Laboratory data

- MgTiO3 (R-3): Polyhedral bulk modulus of the MgO6 octahedron, -V dP/dV of its own volume, from compression to at most 10 GPa; positive means the octahedron shrinks under pressure: value (measured) 116 GPa
- MnGe (P213, powder, cubic B20): high-spin to low-spin in the magnetically ordered state at low temperature: value (measured) 6 GPa
- TaSe2 (P-3m1): Applied pressure above which trigonal 1T-TaSe2 transforms to a monoclinic C2/m structure on compression (high-pressure experiment, not in-plane biaxial strain): value (measured) 19 GPa
- CdTe (P63mc): Zero-pressure bulk modulus of CdTe in the zinc-blende structure at room temperature (the modulus itself, not a difference from wurtzite): value (measured) 42 GPa
- PbF2 (Pnma): Approximate pressure at which cubic fluorite PbF2 transforms to the orthorhombic Pnma (cotunnite) phase on compression; Pnma is the high-pressure side: value (measured) 0.5 GPa
- TaPbSe2 (P-6m2): Hydrostatic pressure at which the ambient P-6m2 phase of PbTaSe2 undergoes a sharp first-order structural transition at low temperature (a few kelvin), approximate: value (measured) 0.25 GPa
- SnSe (Cmcm, powder, 295 K): Pressure at which the Cmcm (Bbmm) phase of SnSe begins to transform to the CsCl type on compression at room temperature (first order; the two phases coexist up to 43.4 GPa): value (measured) 27.3 GPa
- FeSe (Cmme, polycrystal): Approximate hydrostatic pressure above which static antiferromagnetic order appears at low temperature (there is none at ambient pressure): value (measured) 0.8 GPa
- Se (P3121, powder): Pressure at which Se compressed from the semiconducting trigonal phase (P3121) turns metallic (band gap falls to zero); this is the pressure at which the base-centred monoclinic phase Se-III (C2/m) forms: value (measured) 23 GPa
- GeO2 (P42/mnm): Pressure of the second-order ferroelastic transition of rutile-type GeO2 to the CaCl2-type phase on compression; the B1g Raman mode softens up to this pressure and then becomes a hardening Ag mode: value (measured) 26.7 GPa
- V2O5 (Pmmn, powder): Lowest pressure tried at which alpha-V2O5, held at 800 degC for 1 h, turned into well-crystallised monoclinic beta-V2O5 (recovered to ambient conditions); at 3 GPa it also converted, but with partial amorphisation, so this is an upper limit on the transition pressure at that temperature: value (measured) 4 GPa
- In2S3 (I41/amd, powder, tetragonal defect spinel): beta to alpha, onset on compression: value (measured) 4.9 GPa